formula, source, value [1]
"YGa2 (P6/mmm, powder): Axial ratio c/a at a pressure of 17.5 GPa, the upper limit of the low-c/a AlB2-type phase that forms above about 6 GPa (0.977 at zero pressure)", experimental, 0.815
"Fe3C (Pnma, powder, orthorhombic cementite, ferromagnetic, 300 K): K0' from compression, Scott et al. 2001", experimental, 5.2
"GaSb (F-43m, 298 K): Hydrostatic pressure derivative dc12/dP of the adiabatic elastic constant c12 of zinc-blende GaSb, to 2 kbar at 25 degC; positive means stiffening under compression", experimental, 4.64
"Sb2Te3 (R-3m, nanostructure): Pressure derivative of the bulk modulus, B0' = dB/dP, from a Birch-Murnaghan fit of cell volume against pressure in the rhombohedral phase up to about 10 GPa (B0 = 40.6 GPa); positive means stiffening under pressure", experimental, 5.1